Measured properties

## FeC2(SN)2 (C2/m, powder, diffuse reflectance)
Experimental results
band gap: 3.2 eV

## Ag2S (P21/c, powder, diffuse reflectance spectroscopy)
Experimental results
band gap: 0.92 eV

## Zn1.2Cd1.8P2 (P42/nmc, film, 300 K)
Experimental results
band gap: 0.94 eV

## Al0.2In0.8P (P63mc, nanostructure, broad cathodoluminescence peak assigned to the shell, 300 K)
Experimental results
band gap: 1.8 eV

## Cu2CdGeS4 (Pmn21, orthorhombic wurtzite-like, quoted from earlier experiment)
Experimental results
band gap: 2.05 eV

## AgGaTe2 (I-42d)
Experimental results
band gap: 1.15 eV

## CuInS0.3Se1.7 (I-42d, nanostructure, absorption edge of a dispersion in toluene)
Experimental results
band gap: 1.05 eV

## Mg0.2Ga1.8O3 (C2/m, beta (monoclinic), UV-vis absorption, 300 K)
Experimental results
band gap: 5.11 eV